Table 3. Band gap of some solids
Material	E_g (eV)
Sr₂SnSe₃F₂	2.24
NdSF	2.6
tantalum dioxyfluoride (TaO₂F)	4.1
Fe₃Th₇	0
calcium ferrite	1.9
Zr₂Fe	0
In2FeS3.6Se0.4	1.33
iron arsenide sulfide (FeAsS)	0.78
PbFe₂Te₄	0.55
LuFeO₃	2.06